TaBe12
Band gap: 0 eV

RbLaTa2O7
Band gap: 3.88 eV